Li2CoSn3S8 (E_g = 1.36 eV) is a semiconductor.

The band gap in Li2SrSiS4 amounts to approximately 3.94 eV.